It takes about 3.65 eV to lift an electron across the band gap of CsCa2Nb3O10.

CsPbBr2.7Cl0.3 is characterized by a band gap of about 2.36 eV.

Cs2AgF4 is a semiconductor. Its band gap is around 2.2 eV.

Cs3Bi0.96Sb1.04Br9 has a wider band gap (2.47 eV) than Cs2AgSbBr6 (1.64 eV).

For Cs3Bi2Br4.44I4.56, $E_g$ = 2.13 eV.